According to lab measurements, Ce(NiGe)2 (I4/mmm, polycrystal, 295 K) has a unit cell of a = 4.15 Å, c = 9.854 Å.

According to lab measurements, Yb2InGe2 (P4/mbm, 120 K) has a unit cell of a = 7.199 Å, c = 4.303 Å.

According to lab measurements, SmVO4 (I41/amd, powder, zircon-type tetragonal) has a unit cell of a = 7.262 Å, c = 6.384 Å.

In the laboratory, CoH12C4O8 (P21/c, 293 K) shows a unit cell of 8.38 Å³ per atom.

In the laboratory, CuFeSb (P4/nmm, polycrystal, 300 K) shows a unit cell of a = 3.912 Å, c = 6.262 Å.

According to lab measurements, RePt3 (Fm-3m) has a unit cell of a = 3.905 Å.

According to lab measurements, Cs2HgBr4 (Pnma, 295 K) has a unit cell of a = 10.27 Å, b = 7.946 Å, c = 13.935 Å, 40.61 Å³ per atom.

According to lab measurements, FeP (Pnma) has a unit cell of a = 5.099 Å, b = 3.251 Å, c = 5.695 Å, 11.80 Å³ per atom.

According to lab measurements, Co2RuO4 (Fd-3m) has a unit cell of a = 8.29 Å.

According to lab measurements, SmRuPO (P4/nmm, powder) has a unit cell of a = 3.994 Å, c = 8.058 Å.

According to lab measurements, CeRhIn2 (Cmcm, polycrystal) has a unit cell of b = 10.173 Å.

In the laboratory, Sr2FeWO6 (P21/c, powder, 295 K) shows a unit cell of a = 5.647 Å, b = 5.614 Å.

According to lab measurements, TiTeAs (Immm, 153 K) has a unit cell of a = 3.573 Å, b = 5.249 Å, c = 12.794 Å, 20.00 Å³ per atom.

According to lab measurements, C10H8ClN3 (P-1, 100 K) has a unit cell of 10.36 Å³ per atom.

In the laboratory, C7H2Br2ClN (P21/m, 173 K) shows a unit cell of 16.08 Å³ per atom.

In the laboratory, GdBRh3 (Pm-3m) shows a unit cell of a = 4.183 Å, 14.64 Å³ per atom.